Take the band gap of cobalt chloride to be 3.35 eV. What is the band gap of CoSc? It has none, as it is a metal. U₃Sb₄Co₃ is metallic, so its band gap is 0 eV. Cobalt diarsenide (CoAs₂) exhibits a band gap of approximately 0.35 eV. CoHf₂ is a metallic conductor, and has no band gap. Co₂MnSi is a metal, with no band gap.